What is the bandgap of Cr2Ge2Te6? It is 0.6 eV. What is the bandgap of Cr5Ru3? It has none, as it is a metal. PrCrO3 is known to have a bandgap of around 3.2 eV. It takes 0.9 eV to lift an electron across the bandgap of CrSbS3. For CrSb2, $E_g$ = 0.16 eV. What is the bandgap of Cr2B? It has none, as it is a metal. YCr6Ge6 is a metallic conductor, and has no bandgap. TmCrO3 has a wider bandgap (3.29 eV) than TbCrO3 (3.27 eV). BaCrO4 is a semiconductor. Its bandgap is about 2.63 eV.